Consider Cd(SbO3)2, which has a gap of approximately 3.48 eV. LuMnO3 possesses a gap of about 1.1 eV. Ba2WO5 is characterized by a gap of 3.9 eV. YRuO3 is a narrow-gap material. Its gap is about 0.07 eV.